Laboratory data

By experiment, one obtains for RbBr (Fm-3m, 298.15 K) a Grüneisen parameter of 1.5.
By experiment, one obtains for Al2O3 (R-3c, 300 K) a Grüneisen parameter of 1.34.
Measurements on CsF (Fm-3m, 298.15 K) yield a Grüneisen parameter of 1.49.
By experiment, one obtains for Li (Im-3m, 295 K) a Grüneisen parameter of 0.878.
By experiment, one obtains for Zn (P63/mmc, 298 K) a Grüneisen parameter of 1.94.
Measurements on RbF (Fm-3m, 298.15 K) yield a Grüneisen parameter of 1.41.
Measurements on MgF2 (P42/mnm, 298 K) yield a Grüneisen parameter of 1.21.
By experiment, one obtains for Cu (Fm-3m, 295 K) a Grüneisen parameter of 2.